Energy gap
- ErMo6S8: 0 eV
- molybdenum: 0 eV
- copper thiocyanate: 3.5 eV
- CaMgZnN2: 2.45 eV